Band-gap energy
- LaFS0.51Se0.49: 2.35 eV
- LaGe: 0 eV
- CoLa3: 0 eV
- La5Si3: 0 eV